The gap is 3.79 eV for CaLa4Ti4O15, 0.26 eV for La2CoIrO6, 2.28 eV for LaFS0.25Se0.75, 0.4 eV for LaZn3P3, 0 eV for LaFeSiH and 0 eV for La3Rh4Pb13.